SrTmCuS₃
Energy gap: 2.57 eV

LaGdCuO₄
Energy gap: 1.8 eV

SnCu₅
Energy gap: 0 eV

gadolinium cuprate (Gd₂CuO₄)
Energy gap: 1.41 eV

Cu₂OSeO₃
Energy gap: 2.5 eV

EuErCuS₃
Energy gap: 1.93 eV

Rb₂Gd₄Cu₄S₉
Energy gap: 1.94 eV

Cu₃Al₂
Energy gap: 0 eV

Sr0.95Ti0.995Cu0.005O3
Energy gap: 3.3 eV

La₅Cu₆O₄S₇
Energy gap: 2.0 eV